| Material | Forbidden gap (eV) |
|---|---|
| Al₂NpPd₅ | 0 |
| Al₈Fe₄Np | 0 |
| Np | 0 |
| GaPO₄ | 7.1 |
| K0.3MoO3 | 0.15 |
| AgNbO₃ | 2.8 |